Measured properties

[measured] AlHO2 (Pnma, powder, 298 K): Experimental Gibbs energy of diaspore (Pnma) minus that of boehmite (layered gamma-AlOOH) at 298 K, per two AlOOH; largest in magnitude of the published values, which span -15.5 to -6.7 with error bars of 5 to 13 (negative means diaspore is more stable): value = -15.5 kJ/mol per Al2O3 unit (two AlOOH)